CuInS0.4Se1.6
Band gap: 0.99 eV

Al0.08In1.92Se3
Band gap: 1.8 eV

TlInSe2
Band gap: 1.21 eV

AgAlSe2
Band gap: 2.55 eV